KAl0.33Te1.67O6
Energy gap: 2.05 eV

KSbP2S6
Energy gap: 2.9 eV

Cs1.96K0.04AgBiBr6
Energy gap: 1.75 eV

KBiSe2 (alloy)
Energy gap: 0.84 eV